Table 6. Forbidden gap of some solids
Material	$E_g$ (eV)
palladium disulfide (PdS2)	0.7
Ge2Pd2Yb	0
palladium diphosphide (PdP2)	0.65
palladium diselenide (PdSe2)	0.4
TmSbPd	0.09
palladium	0
ErPdSb	0.28
palladium monotelluride (PdTe)	0
V3Pd	0
Pd3Te	0